Measured properties

formula & method & Sommerfeld coefficient [mJ/(mol K²)] \\
\hline
La(FeP)2 (I4/mmm, by heat capacity, on a polycrystal) & experiment & 19.3 \\
SrCoO3 (Pm-3m, from the heat capacity, on a polycrystal) & experiment & 45.7 \\
LiGa2Ir (Fm-3m, by heat capacity, on a polycrystal) & experiment & 5.5 \\
Ru (P63/mmc, from 1.5 to 4 K, from the heat capacity) & experiment & 2.95 \\
CeRhSi2 (Cmcm, below about 12 K, from the heat capacity, on a polycrystal) & experiment & 86 \\
YC2 (I4/mmm, by heat capacity) & experiment & 2.79 \\
LaSiIr (P213, at a low temperature, from the heat capacity, on a polycrystal) & experiment & 2.8 \\
Mo3P (I-42m, by heat capacity, on a polycrystal) & experiment & 10.3 \\
YCo2 (Fd-3m) & experiment & 36.2 \\
EuCo2P2 (I4/mmm, from 1.8 to 5 K, by relaxation calorimetry, on a single crystal) & experiment & 23.7 \\
CeNiAsO (P4/nmm) & experiment & 203 \\
Mo8Ga41 (R-3, from 1.77 to 3.53 K, from the normal-state heat capacity, on several crystals glued together) & experiment & 99.1 \\
CeNiSi2 (Cmcm, roughly, after subtracting the heat capacity of LaNiSi₂, from the specific heat, on a single crystal) & experiment & 57 \\
Zr4Pd2O (Fd-3m, from the heat capacity, on a polycrystal) & experiment & 32.5 \\
CuFe2Ge2 (Pmma, at a low temperature, from the heat capacity, on a polycrystal) & experiment & 25.2 \\
TaRuSi (Ima2, at low temperatures, from the heat capacity, on a polycrystal) & experiment & 7.85 \\